Sr3.00N0.97O0.050Bi1.060 exhibits a band gap of about 0.89 eV. It takes about 4.93 eV to lift an electron across the band gap of gadolinium orthoniobate. The conduction band of molybdenum trioxide (MoO3) lies 3.0 eV above its valence band. Cadmium metastannate's band gap is around 3.0 eV.